TiFe2Sn (Fm-3m, polycrystal, 95.68% dense, 295 K) by measurement -> unit cell a = 6.062 Å
AgBH14C6N2F4 (P21/c, 130 K) by measurement -> unit cell 8.70 Å³ per atom
HfNbTa (Im-3m) by measurement -> unit cell a = 3.388 Å
Ca2MnGaO5 (Pnma, powder) by measurement -> unit cell b = 15.33 Å